Sn3PO4F3 has a 4.31 eV band gap. What is the band gap of Ge0.914Sn0.086? It is around 0.59 eV.